Band gap
- BaBiTe3: 0.26 eV
- Ba3FeS4Cl: 1.65 eV
- Ba8Sn4S15: 2.31 eV
- BaFe2S3: 0.16 eV
- BaAl2S4: 4.1 eV
- BaZr0.84Fe0.16O3: 3.0 eV
- Ba1.25Sr0.75ZnWO6: 3.34 eV
- BaZrO3: 5.3 eV
- BaGeOS2: 4.43 eV
- Ba2Hf0.96Zr1.04S6: 1.92 eV